AgBi(PS3)2 has an energy gap of 1.7 eV. What is the energy gap of Bi0.5Y0.5VO4? It is 2.7 eV. For PbBi2O6, $E_g$ = 1.92 eV. Bi4O5I2 is a semiconductor whose energy gap is around 2.18 eV. The energy gap in Cs3Bi1.2Sb0.8Br9 amounts to 2.47 eV. What is the energy gap of Dy2O2Bi? It has none, as it is a metal. Cs3Bi0.8Sb1.2Br9 possesses an energy gap of 2.45 eV. Consider Bi2BrIO2, which has an energy gap of 1.86 eV. BiNiO3 is a semiconductor whose energy gap is approximately 1.1 eV. YPdBi is known to have an energy gap of about 0.1 eV.